Ir₃La is a metallic conductor, and has no band gap.

E_g(LaSO) = 2.56 eV.